Ba₃Zn₆(TeO₆)(Si₂O₇)₂ is a wide-gap material whose band gap is about 4.4 eV.

CeORuP is a metallic conductor, and has no band gap.

It takes approximately 2.24 eV to lift an electron across the band gap of vanadium(V) oxide.

For BaLa₂ZnO₅, $E_g$ = 4.7 eV.